Experimental results

compound & method & unit cell \\
\hline
CuC2ON8H2 (C2/c, 153 K) & experiment & 10.31 Å³ per atom \\
Mn3Pd5 (Cmmm) & experiment & c = 4.044 Å \\
CaAg2Ge2 (I4/mmm) & experiment & a = 4.33 Å, c = 10.93 Å, 20.49 Å³ per atom \\
BaBiBS4 (C2/m, 293 K) & experiment & a = 14.989 Å, b = 6.246 Å, c = 7.559 Å \\
Ag2SrSiS4 (I-42m, tetragonal Ag2BaGeS4 type, 300 K) & experiment & a = 6.767 Å, c = 7.614 Å \\
LaCoO3 (C2/c) & experiment & 11.11 Å³ per atom \\
KCl (Fm-3m, powder) & experiment & a = 6.293 Å \\
MnSnH24C6Se12N6 (P-1, 223 K) & experiment & 14.41 Å³ per atom \\
EuMg2Sb2 (P-3m1, trigonal CaAl2Si2-type, 6.6 K) & experiment & a = 4.653 Å, c = 7.667 Å \\
CuC3N10H5 (P21/c, 298 K) & experiment & 10.66 Å³ per atom \\
Fe3P2(H2O3)4 (P21/c, 298 K) & experiment & a = 9.324 Å \\
SrCl2 (Fm-3m, 295 K) & experiment & a = 6.974 Å \\
Nb3Pt (Pm-3n) & experiment & a = 5.155 Å \\
V3Ir (Pm-3n) & experiment & a = 4.786 Å, 13.70 Å³ per atom \\
C4H14Cl2NiN2O6 (P21/c, 120 K) & experiment & b = 6.662 Å \\
CaMgSiO4 (Pnma) & experiment & a = 11.11 Å, b = 6.389 Å, c = 4.828 Å, 12.24 Å³ per atom \\
MnO (R-3m, powder, 2 K) & experiment & a = 3.15 Å, c = 7.592 Å \\
Ti2AlN (P63/mmc) & experiment & a = 2.999 Å, c = 13.65 Å \\
Nb2O5 (C2/c) & experiment & 11.91 Å³ per atom \\
TiAl(CrC)2 (P63/mmc, powder, 295 K) & experiment & a = 2.926 Å, c = 17.867 Å \\
TbSi2Os2 (I4/mmm) & experiment & a = 4.134 Å, c = 9.725 Å, 16.62 Å³ per atom \\
Mn3AsN (I4/mcm, 295 K) & experiment & a = 5.782 Å, c = 8.37 Å \\
Ce2P3Au (Pnma) & experiment & a = 7.741 Å, b = 4.211 Å, c = 16.123 Å, 21.90 Å³ per atom \\
Ta9Pb12O20F29 (I4/m) & experiment & a = 22.895 Å, c = 3.92 Å, 14.68 Å³ per atom \\
HfCo3B2 (P6/mmm) & experiment & a = 4.84 Å, c = 3.036 Å, 10.27 Å³ per atom \\
ZrHg (P4/mmm) & experiment & a = 3.147 Å, c = 4.17 Å, 20.65 Å³ per atom \\
ThPb3 (Pm-3m) & experiment & a = 4.859 Å, 28.68 Å³ per atom \\
PrNi0.79Bi1.98 (P4/nmm, 295 K) & experiment & a = 4.52 Å, c = 9.6 Å \\
ScIn3 (Pm-3m) & experiment & a = 4.46 Å, 22.18 Å³ per atom \\
LiScS2 (R-3m, powder) & experiment & c = 18.318 Å \\
C10H20N6NiO8S2 (P-1, 293 K) & experiment & 9.36 Å³ per atom \\
PaO (Fm-3m) & experiment & a = 4.961 Å, 15.26 Å³ per atom \\